The band gap of KThCuS₃ is about 2.95 eV. K₂PdBr₄ is characterized by a band gap of around 1.82 eV. Cs₂KBiCl₆ has a band gap of 3.35 eV. Another example is BaIrO₃, with a band gap of about 0.15 eV. For Ir, the band gap is zero. Ir₃Si₅ is a semiconductor whose band gap is approximately 1.2 eV.